The bandgap is 3.29 eV for TmCrO3 and 5.4 eV for Tm2O3.